| Material | Eg (eV) |
|---|---|
| MgSnN2 | 2.3 |
| YN | 1.5 |
| AlN | 6.2 |
| Mg2PN3 | 5.0 |